URu4B4 is a metallic conductor, and has no band gap.

URu2Si2 is metallic, so its band gap is 0 eV.

YRuB2 has no band gap: it is a metal.

LaRh2 is a metal (E_g = 0 eV).

For B4Rh4Sm, the band gap is zero.

The band gap of LuRhO3 is 2.2 eV.